The accepted value for the band gap of Ti0.9375V0.0625O2 is about 2.91 eV. For neodymium gallium oxide (NdGaO3), the band gap is 3.8 eV. For ScV0.1P0.9O4, E_g = 4.24 eV. For Sr2Ti0.6Mn0.4O4, the band gap is 1.8 eV. For BaBiClO2, E_g = 3.71 eV. What is the band gap of MoH2Te2O8? It is 3.39 eV.